Band gap
- niobium diarsenide: 0 eV
- BaNi2As2: 0 eV
- Ca5As2(NH)2: 2.01 eV
- PdPAs: 0.45 eV
- CrFeAs: 0 eV
- arsenic selenide (As2Se3): 2.1 eV
- As0.72P0.28: 0.17 eV
- CaPtAs: 0 eV
- NaAsSe2: 1.87 eV
- NaSnAsS4: 2.17 eV